| Compound | Band gap (eV) |
|---|---|
| Ce2SiS5 | 2.34 |
| Sr2CeIrO6 | 0.3 |
| CeNi2Sn2 | 0 |
| Ce2PdIn8 | 0 |
| CeZn | 0 |
| Ce6Si4S17 | 2.56 |
| CeSF | 2.08 |
| Ce5Si3 | 0 |
| CeRu3Si2 | 0 |
| CePt5 | 0 |